composition, source, unit cell
"Ce3PdIn11 (P4/mmm, tetragonal Ce3PdIn11 type)", experimental, "a = 4.69 Å, c = 16.89 Å"
"CdH14C5N3Cl3 (C2/c, 100 K)", experimental, 10.8 Å³ per atom
"Ba2Ge4Pd5 (Cmce, 173 K)", experimental, "a = 10.93 Å, b = 14.16 Å, c = 5.88 Å, 20.7 Å³ per atom"
"MgTiO3 (R-3, powder, ilmenite-type rhombohedral)", experimental, "a = 5.05 Å, c = 13.89 Å"
Zn8Cu5 (I-43m), experimental, "a = 8.88 Å, 13.5 Å³ per atom"
"C7H7ClN2 (P-1, 298 K)", experimental, 10.8 Å³ per atom
"Tm5Re2O12 (C2/m, 293 K)", experimental, 13.2 Å³ per atom
YbAuAl (Pnma), experimental, "a = 7.21 Å, b = 4.49 Å, c = 7.73 Å"
"Pr2Mn2Se2O3 (I4/mmm, powder, 295 K)", experimental, c = 18.69 Å
CoAs2 (P21/c), experimental, 15.4 Å³ per atom
"MnH12C4O8 (P21/c, 293 K)", experimental, 8.7 Å³ per atom
"Pt (Fm-3m, fcc)", experimental, a = 3.92 Å
"Co0.625Cr0.375Fe2O4 (Fd-3m, cubic spinel)", experimental, a = 8.36 Å
"EuZn2P2 (P-3m1, trigonal CaAl2Si2-type)", experimental, a = 4.09 Å
LiMg6FeO8 (Fm-3m), experimental, a = 4.2 Å
Ba3Nb6Si4O26 (P-62m), experimental, "a = 9 Å, c = 7.89 Å, 14.2 Å³ per atom"
La2Re3B7 (Pcca), experimental, "a = 7.68 Å, b = 6.77 Å, c = 11.66 Å, 12.6 Å³ per atom"
"YbI3 (R-3, powder)", experimental, a = 7.43 Å
BaMnO3 (P63/mmc), experimental, "a = 5.7 Å, c = 4.81 Å"
"CeRu2Ge2 (I4/mmm, powder, 1.5 K)", experimental, c = 10 Å
"CrH6CN3ClO3 (Pnma, 100 K)", experimental, "a = 5.97 Å, b = 7.53 Å, c = 14.71 Å, 11.0 Å³ per atom"
"CeO2 (Fm-3m, nanostructure)", experimental, a = 5.42 Å
Tl2HgSnS4 (I-42m), experimental, "a = 7.86 Å, c = 6.7 Å"
"Fe2VAl (Fm-3m, polycrystal, 50 K)", experimental, a = 5.75 Å
"TbH7C6N2O8 (P21/c, 293 K)", experimental, 10.1 Å³ per atom
Nd2Si2.5Al0.5O3.5N3.5 (P-421m), experimental, "a = 7.76 Å, c = 5.07 Å"
"HfPbO3 (Pbam, powder)", experimental, "a = 5.84 Å, b = 11.71 Å, c = 8.18 Å"
Co2As (P-62m), experimental, "a = 11.99 Å, c = 3.59 Å, 12.4 Å³ per atom"
BaTiO3 (P4mm), experimental, "a = 4 Å, c = 4.02 Å, 12.9 Å³ per atom"
"CdTeMoO6 (P-421m, powder)", experimental, "a = 5.28 Å, c = 9.06 Å"
"BaN2 (C2/c, 295 K)", experimental, 18.4 Å³ per atom
NaPb3 (Pm-3m), experimental, "a = 4.87 Å, 28.9 Å³ per atom"